Measured properties

| compound | static permittivity, lab-measured |
|---|---|
| BaTiO3 (P4mm, along c, 298 K) | 130 |
| TlCl (Pm-3m, 293 K) | 32.7 |
| AgGaS2 (I-42d) | 8.41 |
| InAs (F-43m, 4 K) | 15.15 |
| AlPO4 (P3121, in the basal plane) | 4.55 |
| MgF2 (P42/mnm, at 300 K, by the two-fluid substitution method, on a polycrystal) | 5.29 |
| Ca3NbAl3(SiO7)2 (P321, along c) | 17.7 |
| CuAlSe2 (I-42d, in the basal plane) | 8.28 |
| CuAlS2 (I-42d) | 7.78 |
| CaMoO4 (I41/a, ceramic, scheelite, tetragonal) | 10.79 |
| GdScO3 (Pnma, film, along b) | 31 |
| BaZrO3 (Pm-3m, ceramic, cubic perovskite, 300 K) | 36 |
| CdAs2 (I4122, in the basal plane, 295 K) | 17 |
| Ge3Bi2O9 (P63/m, polycrystal) | 9.7 |
| LiBC (P63/mmc) | 15 |
| CoF2 (P42/mnm, rutile, in the basal plane, 300 K) | 5.79 |
| MgF2 (P42/mnm, along c, at 300 K, by the method of substitution, on a single crystal) | 4.83 |
| NdScO3 (Pnma, orthorhombic perovskite, along a, 300 K) | 21.5 |
| Li3N (P6/mmm, along c) | 6 |
| CaCO3 (R-3c, in the basal plane) | 8.68 |
| CoO (Fm-3m, 298 K) | 12.9 |
| Ba2Sr3Ta4O15 (P-3m1, 97% dense) | 33.7 |
| ZnCO3 (R-3c, powder) | 9.58 |
| Ba3Sr2Nb4O15 (P-3m1) | 49.5 |